{"formula": "Mg2Si (Fm-3m)", "source": "experimental", "elastic constant C44 [GPa]": 46.4}
{"formula": "SrO (Fm-3m)", "source": "experimental", "elastic constant C44 [GPa]": 56}